Take the band gap of Ce2TeO2 to be around 2.1 eV. The accepted value for the band gap of Ag2BiO3 is about 1.25 eV.